For tristrontium magnesium disilicate, the band gap is about 5.96 eV. The conduction band of Ba3SiO lies 0.62 eV above its valence band. How wide is the band gap in zinc silicate (Zn2SiO4)? It's around 5.4 eV. What is the band gap of W5SiB2? It has none, as it is a metal.